- GaCuO2 (R-3m): Pressure at which the irreversible transition out of the delafossite phase (changing the copper environment but not the gallium one) is complete on compression: value (lab-measured) 28 GPa
- LaVO4 (I41/amd, nanostructure): Bulk modulus B0 = -V dP/dV of zircon-type LaVO4 nanorods, from the shrinking of the unit-cell volume under hydrostatic pressure (not biaxial strain); Birch-Murnaghan fit with B0' fixed at 4 and V0 = 364.0 A^3: value (lab-measured) 93 GPa
- LiFeO2 (Fm-3m, powder, disordered rock salt): onset of sluggish Fe3+ high-spin to low-spin crossover, not complete at 100 GPa: value (lab-measured) 50 GPa
- Ir (Fm-3m, 300 K): Zero-pressure bulk modulus B0 = -V dP/dV of fcc Ir at 300 K, from an equation-of-state fit to cell volume against pressure up to 70 GPa in neon (fitted with V0 = 56.64 A^3 per 4-atom cell and B0' = 4.7); positive means the cell shrinks under pressure: value (lab-measured) 341 GPa
- HfO2 (P21/c, powder): Lower end of the pressure range (7 to 15 GPa) in which monoclinic HfO2 doped with 3 at.% Si turns orthorhombic on hydrostatic compression; the same range is reported for 5 and 9 at.% Si: value (lab-measured) 7 GPa
- LaCrO3 (Pnma, powder, orthorhombic to rhombohedral perovskite): orthorhombic to rhombohedral: value (lab-measured) 5 GPa
- AlPO4 (P3121, powder): Pressure at which diffraction peaks of the denser InPO4-type phase (six-coordinated Al) first appear on compressing berlinite; onset of the transition, before any laser annealing: value (lab-measured) 13.3 GPa
- In2Se3 (R3m, powder, 295 K): Zero-pressure bulk modulus B0 = -V dP/dV of R3m α-In2Se3, from a second-order Birch-Murnaghan fit (B' = 4, V0 = 403.8 A^3) to cell volume against hydrostatic pressure below the transition near 0.9 GPa, room temperature; uncertainty 2 GPa: value (lab-measured) 40 GPa
- Cu (Fm-3m, film): Shock pressure at which fcc copper is seen transforming to bcc on the principal Hugoniot, where the temperature is about 3900 K (uncertainty 21 GPa; not a room-temperature transition pressure): value (lab-measured) 182 GPa
- ThO2 (Fm-3m): Bulk modulus of cotunnite-type (Pnma) ThO2 extrapolated to zero pressure by a thermal equation of state with K0' fixed at 4, lower than the 204 GPa of fluorite ThO2 in the same study: value (lab-measured) 190 GPa
- Al (Fm-3m, polycrystal, 295 K): Pressure at which hcp diffraction peaks appear on static compression of fcc Al at room temperature (onset of the fcc to hcp transition, ±5 GPa): value (lab-measured) 220 GPa
- ZnO (Fm-3m, powder): Zero-pressure isothermal bulk modulus of wurtzite (B4) ZnO at room temperature (Birch fit, B0' = 9.4); lower than the 170 GPa measured for rocksalt (B1) ZnO in the same study: value (lab-measured) 136 GPa